YVO4 (I41/amd, powder): Volume per formula unit with Sc on 50% of the Y sites, in YVO4 that also has 2% Bi (down from 79.9 A^3 without Sc) | experimental | value 75.7 A^3 per formula unit